Values from experiment

- SiMo3 (Pm-3n, give or take 0.016, at 298 K, by combustion calorimetry): formation enthalpy (experimental) -125 kJ/mol
- Ag2SeO4 (Fddd): formation enthalpy (experimental) -421 kJ/mol